SrTb2S4 exhibits a gap of approximately 2.88 eV. The gap of Sr5Ta4O15 is 4.75 eV. Sr2Ni0.8Zn0.2TeO6 exhibits a gap of around 3.76 eV. Another example is distrontium iridium tetroxide, with a gap of approximately 0.62 eV.